LaNi2Ge2 is a metallic conductor, and has no gap. BaNi2As2 has no gap: it is a metal.